Ba3Sn0.87Bi2.13Se8 has a band gap of 0.79 eV.

CoSn3 has no band gap: it is a metal.

E_g(CdSnSBr2) = 2.72 eV.

The band gap of SrCdSnSe4 is 1.54 eV.

Another example is Sr0.98Ba0.02SnO3, with a band gap of 3.97 eV.

With a band gap of 1.51 eV, Tl4Sn5S12 is a semiconductor.

It takes about 2.05 eV to lift an electron across the band gap of AgIn0.95Sn0.05O2.

SnS1.74Se0.26 is a semiconductor whose band gap is 1.92 eV.

Cs2SnI3Br3 possesses a band gap of 1.43 eV.

For Ni3Sn4, the band gap is zero.